HoNi0.92Sb has a 0.15 eV gap.

Ag2CdSiS4 is a semiconductor with a gap of around 2.56 eV.

The gap in ZrS3 amounts to 2.1 eV.

GeS0.39Se0.61 (E_g = 1.33 eV) is a semiconductor.